Experimental results

formula, source, value [mol% In2S3]
"Ga2S3 (Cc, 820 K): Solubility limit of In2S3 in monoclinic (Cc) Ga2S3 at 820 K: the largest share of Ga replaced by In for which the alloy keeps the host's structure", measured, 17